[measured] Pd (Fm-3m, surface, (100) face, fcc, 400 K): change of first interlayer spacing d12 relative to bulk spacing, clean surface after hydrogen desorption: value = 0.6 %
[measured] Cu (Fm-3m): Local lattice expansion around a dilute substitutional Pd atom in Cu: increase of the Pd-Cu nearest-neighbour distance over the Cu-Cu distance in pure Cu (positive means longer): value = 2 %
[measured] SbSeI (Pnma, powder): Approximate increase in unit-cell volume across the Sb1-xBixSeI series from x = 0 to x = 1 (Bi replacing all Sb, not Se); positive means expansion, with b and c growing linearly in x and a nearly constant: value = 3.4 %
[measured] SrFe12O19 (P63/mmc, powder, 300 K): Decrease (positive = lower) in the saturation magnetization at 300 K of single-phase M-type SrO·nFe2O3 powder as Fe deficiency grows from n = 5.95 to n = 5.49 (Fe/Sr from 11.90 to 10.98); X-ray occupancies put the Fe vacancies on the 2a, 4f1 and 12k sites, most on 2a: value = 5.5 %
[measured] CdO (Fm-3m, film): Increase in the carrier (electron) mobility of a CdO film on doping with 2% Gd, relative to the undoped film (positive = higher than undoped; approximate): value = 92 %
[measured] FeSi (P213, powder): Increase in density when FeSi changes from the P213 (B20) structure to the CsCl (B2) structure at 30 GPa, from room-temperature pressure-volume data (positive means the CsCl type is denser): value = 5 %
[measured] MnAlGe (P4/nmm): Relative change in the lattice constant c of tetragonal MnAlGe when 20% of the Mn is replaced by Cr, (Mn0.8Cr0.2)AlGe against MnAlGe (positive means expansion): value = 0.1 %
[measured] Li (Im-3m, 298 K): Size of the volume drop of Li on going from bcc to fcc at the pressure-induced transition (near 7.5 GPa, 298 K); positive means fcc has the smaller volume. Uncertainty 0.03 percentage points: value = 0.16 %
[measured] HfO2 (Fm-3m, 2803 K): Relative volume change of pure HfO2 on going from tetragonal (P42/nmc) to cubic fluorite at the transition temperature, about 2530 deg C; positive means fluorite has the larger volume, here by 0.87 +/- 0.08 %: value = 0.87 %